The band gap of vanadium monoarsenide is 0 eV, as it is metallic.

The accepted value for the band gap of BiMnVO5 is 1.8 eV.

The band gap of potassium trivanadate (KV3O8) is around 1.91 eV.

Vanadium is a metallic conductor, and has no band gap.

With a band gap of about 0.6 eV, vanadium sesquioxide (V2O3) is a semiconductor.

YV2Al20 is a metal, with no band gap.